Laboratory data

NaF (Fm-3m, powder): Enthalpy of hydrogen release from NaF with half of its F replaced by H (NaH0.5F0.5), per mole of H2, at the middle of the desorption plateau, 450-520 °C; positive means heat is absorbed (uncertainty 5; pure NaH takes 117) | measured | value 106 kJ/mol H2